| composition | unit cell, lab-measured |
|---|---|
| Ba9Cu7Cl2O15 (P6/mmm) | a = 11.26 Å, c = 5.85 Å, 19.5 Å³ per atom |
| LaClO (P4/nmm, 293 K) | a = 4.12 Å, c = 6.88 Å, 19.5 Å³ per atom |